It takes around 1.0 eV to lift an electron across the bandgap of CaB6. YbAlB4 has a bandgap of 0 eV. It is a metal. The bandgap of Pb2BO3Br is 3.33 eV. For TmNi2B2C, the bandgap is zero.